Table 4. Bandgap of some solids
Material	Eg (eV)
FeAgO2	1.82
Sr2Ni0.4Zn0.6TeO6	3.86
BiMn2O5	1.2
Sb4Cl2O5	3.4